Laboratory data

formula & method & melting point [K] \\
\hline
Cd3As2 (Fm-3m) & experiment & 989.4 \\
KReO4 (I41, by differential scanning calorimetry) & experiment & 828 \\
C3H8O (P21/m) & experiment & 148 \\
Al2O3 (R-3c) & experiment & 2327 \\
C20H26N2O4 (P-1) & experiment & 411 \\
C16H34 (P-1) & experiment & 291.3 \\
CsCu2Br3 (Cmcm, powder) & experiment & 624 \\
U (Im-3m) & experiment & 1406 \\
MoSi2 (I4/mmm) & experiment & 2303 \\
SrIn2 (P63/mmc) & experiment & 1203 \\
PaCl5 (C2/c) & experiment & 579 \\
TlCl (Pm-3m) & experiment & 704.1 \\
NaSbO3 (R-3, powder) & experiment & 1828 \\
In2Bi (P63/mmc) & experiment & 362 \\
YBr3 (R-3) & experiment & 1177 \\
BaP3 (C2/m) & experiment & 1109 \\
C7H6N2 (P21) & experiment & 419.3 \\
NiSb (P63/mmc) & experiment & 1423 \\
C7H9N (Fdd2) & experiment & 267.1 \\
Sm2O3 (Im-3m) & experiment & 2603 \\
ThZn4 (I4/mmm) & experiment & 1368 \\
NdBr3 (Cmcm) & experiment & 955 \\
Sr2ZnGe2S6O (P-421m, powder) & experiment & 1303 \\
Ar (Fm-3m) & experiment & 83.81 \\